Band gap
- Zn3WN4: 4.0 eV
- tungstia (WO3): 2.7 eV
- Pr3WO6Cl3: 3.34 eV
- tungsten: 0 eV
- tricalcium tungstate: 3.6 eV
- tungsten disulphide (WS2): 1.35 eV
- copper tungsten sulfide (Cu2WS4): 2.1 eV
- barium nickel tungstate: 3.2 eV
- dilithium tungstate (Li2WO4): 4.1 eV
- IrW3: 0 eV